| Compound | $E_g$ (eV) |
|---|---|
| LaGa2 | 0 |
| CuLa3GeS7 | 2.57 |
| LaZrO2N | 2.8 |
| lanthanum(III) molybdate | 3.6 |